Some typical values of the forbidden gap are 2.5 eV for AgLa₃GeS₇, 0.7 eV for Si0.046Ge0.945Sn0.009, 3.15 eV for Sr₂GeGa₂S₆O, 0.28 eV for Pb0.88Ge0.12Se, 0.21 eV for GeBi₄Te₇, 0.38 eV for Ge0.825Sn0.175, 2.28 eV for CsBiGeS₄, 0 eV for Nb₅Ge₃, 1.88 eV for Cu₂BaGeSe₄ and 0.58 eV for Ge₈Sb₂Te₁₁.